Reported measurements

According to lab measurements, Ni0.4Cu0.6Co2S4 (Fd-3m, nanostructure) has a unit cell of a = 9.43 Å.
According to lab measurements, NaOH (Cmcm, powder, alpha, orthorhombic, Cmcm setting, 300 K) has a unit cell of a = 3.404 Å.
In the laboratory, PH7CNO3 (P21/c, 293 K) shows a unit cell of 9.12 Å³ per atom.
In the laboratory, Bi2Fe4O9 (Pbam, powder, orthorhombic Pbam, 300 K) shows a unit cell of a = 7.976 Å, b = 8.444 Å, c = 6.006 Å.
According to lab measurements, LaRhZn (Pnma) has a unit cell of a = 7.385 Å, b = 4.065 Å, c = 16.565 Å.
According to lab measurements, Sn0.5In0.5Te (Fm-3m, 295 K) has a unit cell of a = 6.257 Å.
According to lab measurements, As2Pb3O8 (P21/c) has a unit cell of 15.04 Å³ per atom.
According to lab measurements, Li (Fm-3m) has a unit cell of a = 4.404 Å, 21.35 Å³ per atom.
In the laboratory, Ti0.814Cr0.186C0.951 (Fm-3m) shows a unit cell of a = 4.292 Å.
According to lab measurements, In2O3 (R-3c, powder) has a unit cell of a = 5.483 Å, c = 14.493 Å.
In the laboratory, FeSn2 (I4/mcm, 295 K) shows a unit cell of a = 6.533 Å.
In the laboratory, SrSiNi2 (Pmmn) shows a unit cell of a = 4.03 Å, b = 6.512 Å, c = 5.684 Å.
In the laboratory, SrTiO3 (Pm-3m, cubic perovskite) shows a unit cell of a = 3.905 Å.
In the laboratory, GdFe3B4O12 (R32, 297 K) shows a unit cell of a = 9.52 Å, c = 7.544 Å, 9.87 Å³ per atom.
According to lab measurements, OsB (P-6m2) has a unit cell of a = 2.876 Å, c = 2.873 Å.
In the laboratory, MnO (Fm-3m, rocksalt, 300 K) shows a unit cell of a = 4.445 Å.
In the laboratory, Ce16Au3Al10 (P-62m, hexagonal La16Al13 type, Au/Al mixing) shows a unit cell of a = 8.972 Å, c = 10.99 Å.
According to lab measurements, YbV4O8 (P21/c, 200 K) has a unit cell of 10.66 Å³ per atom.
According to lab measurements, Dy5Pd2In4 (Pbam, polycrystal, 295 K) has a unit cell of a = 7.984 Å, b = 18.096 Å.
According to lab measurements, BaS (Fm-3m) has a unit cell of a = 6.389 Å.
In the laboratory, ZrSiO4 (I41/amd, zircon, 296 K) shows a unit cell of a = 6.606 Å, c = 5.982 Å.
In the laboratory, GaN (P63mc) shows a unit cell of a = 3.19 Å, c = 5.187 Å.
According to lab measurements, Y5Sb3 (P63/mcm, powder) has a unit cell of a = 8.889 Å, c = 6.326 Å.
In the laboratory, BAsPbO5 (P31) shows a unit cell of a = 7.122 Å, c = 6.935 Å.